## BaF2 (Fm-3m, at 632.8 nm): Piezo-optic constant q12 at 632.8 nm: change of 1/n^2 for light polarised across the stress, per unit uniaxial stress along [001] (tension positive)
Experimental results
value: 2.07 1e-12 1/Pa